K3Cu3Th2S7 has a wider band gap (2.49 eV) than KCuCe2S6 (1.8 eV). Another example is KInSn2S6, with a band gap of 2.17 eV. For K0.8Fe1.6Se2, E_g = 0.5 eV.